Bandgap
- CuSe2Cl: 1.45 eV
- copper tantalum sulfide (Cu3TaS4): 2.75 eV
- KHfCuSe3: 1.3 eV
- CuHgSCl: 1.52 eV